Li₂SrTa₂O₇
Band gap: 3.9 eV

SnPbO₃
Band gap: 2.8 eV

ZnTiO₃
Band gap: 3.1 eV

TiSnO₃
Band gap: 1.82 eV

Li₃TaO₄
Band gap: 4.65 eV

HfO₂
Band gap: 5.8 eV